Laboratory data

Task: give the experimental result for Cu0.05BiTe0.98I1.02 (P3m1, 3.2e+19 carriers per cm³, Hall, 300 K).
Answer: electron mobility 171.6 cm²/(V s)

Task: give the experimental result for Mg2Ge0.2Si0.8 (Fm-3m, Hall, 300 K).
Answer: electron mobility 310 cm²/(V s)

Q: What electron mobility has been measured for Cs2TeI6 (Fm-3m, 295 K)?
A: 4.03 cm²/(V s).

Task: give the experimental result for SnPb2Se3 (Fm-3m, 1.1e+19 carriers per cm³, Hall, 295 K).
Answer: electron mobility 350 cm²/(V s)

Q: What electron mobility has been measured for InAs0.32P0.68 (F-43m, 2e+16 carriers per cm³, Hall, 300 K)?
A: 5062 cm²/(V s).

Task: give the experimental result for FeSi2 (Cmce, polycrystal, 2.3e+16 carriers per cm³, 295 K).
Answer: electron mobility 37 cm²/(V s)

Q: What electron mobility has been measured for Mg2Si (Fm-3m, Hall, 300 K)?
A: 350 cm²/(V s).

Task: give the experimental result for InS (Pnnm, Hall, 295 K).
Answer: electron mobility 50 cm²/(V s)